The energy gap in Ca2CdTeO6 amounts to 3.9 eV.

ZnCaOS's energy gap is 3.7 eV.